The gap is 3.9 eV for C14H10 and 2.53 eV for SiH0.8O0.1Cl0.1.